Experimental results

compound & method & unit cell \\
\hline
AgH3C3SN2O3 (P21/c, 298 K) & experiment & 11.23 Å³ per atom \\
Mg(BeAs)2 (P-3m1, powder) & experiment & c = 6.436 Å \\
Tl4SiSe4 (C2/c) & experiment & a = 11.664 Å, b = 7.277 Å, c = 24.903 Å \\
CeAs (Fm-3m) & experiment & a = 6.078 Å \\
C10H8Br2N2Zn (C2/c, 252 K) & experiment & 13.28 Å³ per atom \\
La2Ga12Ni (P4/nbm, 298 K) & experiment & a = 6.073 Å, c = 15.547 Å, 19.11 Å³ per atom \\
C10H24N2NiO6 (C2, 150 K) & experiment & a = 9.85 Å, b = 6.428 Å, c = 13.097 Å \\
C5H11O6N (P1, 120 K) & experiment & 8.62 Å³ per atom \\
ScAlCu2 (Fm-3m) & experiment & a = 6.199 Å \\
CuS (P63/mmc) & experiment & a = 3.794 Å, c = 16.341 Å, 16.97 Å³ per atom \\
Ca3Ru2O7 (Cmc21, n=2 Ruddlesden-Popper, Bb21m setting) & experiment & a = 5.365 Å \\
Gd3Pd7P4 (C2/m, 293 K) & experiment & a = 15.348 Å, b = 3.999 Å, c = 9.386 Å \\
CeMgGa (P-62m) & experiment & a = 7.527 Å, c = 4.548 Å \\
TmAl3 (Pm-3m) & experiment & a = 4.194 Å \\
TaIrGe (F-43m, powder, cubic half-Heusler (LiAlSi-type)) & experiment & a = 5.966 Å \\
Ti1.038Fe0.912Mn0.05H1.9 (Cmmm) & experiment & b = 7.049 Å \\
Ca3Pd (Pnma) & experiment & a = 7.699 Å, b = 9.937 Å, c = 6.691 Å \\
ZnO (P63mc, nanostructure) & experiment & a = 3.243 Å, c = 5.199 Å \\
AsS (P21/c) & experiment & 25.21 Å³ per atom \\
CoTePb2O6 (Fm-3m) & experiment & a = 8.005 Å, 12.82 Å³ per atom \\
PrO2 (Fm-3m, powder) & experiment & a = 5.394 Å \\
Ca2H3Br (P-3m1) & experiment & a = 3.914 Å, c = 6.97 Å \\
TmTe (Fm-3m) & experiment & a = 6.049 Å, 27.67 Å³ per atom \\
Zr6FeSb2 (P-62m, polycrystal) & experiment & a = 7.752 Å, c = 3.663 Å \\